How wide is the band gap in AgAlGeSe4? It's 2.02 eV.

AlSb possesses a band gap of approximately 1.6 eV.

The band gap of CdAlInS4 (3.2 eV) is narrower than that of CaAl2S4 (4.63 eV).